| Compound | Gap (eV) |
|---|---|
| RbAu(IO3)4 | 2.5 |
| MgWO4 | 4.06 |
| CsBa2Nb3O10 | 3.25 |
| PrFeO3 | 1.99 |
| Bi2Ti4O11 | 3.24 |
| Sr2SnO4 | 4.6 |